| Compound | Bandgap (eV) |
|---|---|
| SrPt2Bi2 | 0 |
| BiI3 | 1.7 |
| PbBi4Te7 | 0.2 |
| BaZnBi2 | 0 |
| Bi2YO4Cl | 2.5 |
| RhBi2 | 0 |
| CsBi2 | 0 |
| SrPd2Bi2 | 0 |
| Sr3.00N0.97O0.050Bi1.060 | 0.89 |
| BiRhO3 | 1.3 |